The band gap is 0 eV for Mo3Pt, 0 eV for UPt2Sn, 1.33 eV for rubidium hexaiodoplatinate(IV) (Rb2PtI6), 0 eV for Nb2Pt, 0 eV for Nb5OPt3, 0 eV for Zr5Pt3, 0 eV for GdPt3Si, 0 eV for CePtIn, 0 eV for Cu3Pt and 0 eV for LaPt.